For CdIn2Se2S2, E_g = 1.95 eV.

The conduction band of Cd0.9766Zn0.0234Te lies 1.51 eV above its valence band.

With a band gap of approximately 1.0 eV, CdP4 is a semiconductor.

How wide is the band gap in BaCdGeSe4? It's 1.77 eV.

The conduction band of CdDy2S4 lies 2.5 eV above its valence band.

What is the band gap of Cd? It has none, as it is a metal.